The accepted value for the bandgap of BaV₂SeO₈ is about 2.13 eV.

CdCr₂Se₄ has a bandgap of about 1.3 eV.

Another example is Cu₇GeSe₅I, with a bandgap of approximately 1.37 eV.

What is the bandgap of GeSe₂? It is 2.5 eV.

The accepted value for the bandgap of KPAuSe₃ is approximately 1.93 eV.

SiSe₂ is a semiconductor whose bandgap is about 2.4 eV.

For Al0.28In1.72Se3, Eg = 2.0 eV.

For Li₂In₂SiSe₆, the bandgap is around 2.54 eV.

CdGa₂Se₄ exhibits a bandgap of around 2.43 eV.

Ga0.4In1.6Se3 possesses a bandgap of 2.04 eV.